Pb0.975Na0.025Se0.5S0.25Te0.25 is a narrow-gap material. Its band gap is 0.28 eV.

What is the band gap of CuCr2Se4? It has none, as it is a metal.

$E_g$(SrCdSnSe4) = 1.54 eV.

Ag2SnSe3's band gap is 0.81 eV.

It takes about 1.2 eV to lift an electron across the band gap of Sb2Se3.

Ga4SnSe7 ($E_g$ = 2.55 eV) is a semiconductor.

ErMo6Se8 has no band gap: it is a metal.

The band gap of PtBiSe is 0 eV, as it is metallic.

What is the band gap of Ba3In2Cu2Se2O5? It is 1.32 eV.

The valence and conduction bands of Eu4O4Se3 are separated by about 1.26 eV.